## AlFe (Pm-3m, polycrystal): Initial slope of the cubic lattice constant of B2 FeAl with Cu content, per at.% Cu of all atoms (Cu mainly replacing Fe); positive means expansion. Linear term, printed to one figure, of a cubic fit to measurements reaching 45.5 at.% Cu
Lab-measured results
value: 0.001 A per at.% Cu